Some typical values of the bandgap are 0 eV for TaP and 4.6 eV for La3TaO7.